Experimental results

FeSb2 (Pnnm, nanostructure, orthorhombic marcasite-type): Ag(2), linear coefficient at zero pressure of quadratic fit by measurement -> value 2.082 cm-1/GPa
AlN (P63mc, wurtzite): E1(TO), hydrostatic pressure by measurement -> value 5.33 cm-1/GPa
TlInTe2 (I4/mcm, powder): Linear pressure coefficient dω/dP of the Eg Raman mode at 139.1 cm-1, fitted from 0 to 4 GPa hydrostatic pressure; positive means the frequency rises on compression by measurement -> value 3.54 cm-1/GPa
GeO2 (P3221, powder): Pressure slope of the frequency of the 880 cm-1 A1 Raman mode of quartz-type GeO2 (positive = stiffens under compression) by measurement -> value 2.2 cm-1/GPa
FeSb2 (Pnnm, nanostructure, orthorhombic marcasite-type): B1g(1), linear coefficient at zero pressure of quadratic fit by measurement -> value 2.363 cm-1/GPa
GdCrO3 (Pnma, polycrystal): pressure coefficient of the Ag(1) Cr-O antistretching Raman mode by measurement -> value 5.32 cm-1/GPa
Os (P63/mmc, 300 K): Initial slope of the Raman-active E2g phonon frequency (164.9 cm-1 at zero pressure) with hydrostatic pressure, not biaxial strain, at 300 K; positive means the mode stiffens under compression by measurement -> value 0.73 cm-1/GPa
P (Cmce, few layer, 2 layers, black phosphorus structure, bilayer, 300 K): A1g (out-of-plane), initial linear slope up to 5 GPa by measurement -> value 1.47 cm-1/GPa
Y2O3 (C2/m, nanostructure, 295 K): Linear pressure coefficient dω/dP of the Raman mode of monoclinic B-type Y2O3 at 133.3 cm-1 (zero pressure; tentatively Bg(2)); positive means the mode stiffens under hydrostatic compression by measurement -> value 1.45 cm-1/GPa
Bi2Se3 (R-3m): Hydrostatic pressure coefficient of the Eg(2) Raman mode (131.4 cm-1 at 1 atm), linear fit starting at ambient pressure (below about 5 GPa), room temperature; positive means the mode stiffens under compression by measurement -> value 4.1 cm-1/GPa
Sb2S3 (Pnma, powder, 295 K): Linear coefficient of the 129 cm-1 Ag Raman mode's frequency under hydrostatic pressure (not uniaxial stress), extrapolated to zero pressure from high-pressure data; positive means stiffening on compression by measurement -> value 3.17 cm-1/GPa
CdAl2S4 (I-4, 295 K): Linear pressure coefficient dω/dP at zero pressure (quadratic fit) of the E Raman mode at 182.9 cm-1 (TO and LO unresolved); positive means it stiffens under hydrostatic compression by measurement -> value 1.38 cm-1/GPa